Table 3. Band gap of some solids
Material	E_g (eV)
Bi2Mo2O9	3.1
V5O9	0.2
LaBiSSeO	0.5
KLaTiO4	4.09
Rb1.56Ni0.78Ti7.22O16	2.45
Cu3O4V	1.17